Laboratory data

formula, source, Curie temperature [K]
"CeCrGe3 (P63/mmc, of the Cr moments, by magnetometry, on a polycrystal, for Cr)", experimental, 68
"MnB (Pnma, by differential scanning calorimetry, on a powder)", experimental, 574
"Ba2ZnReO6 (Fm-3m, from the susceptibility's derivative, on a polycrystal)", experimental, 16
GdFe2 (Fd-3m), experimental, 802.5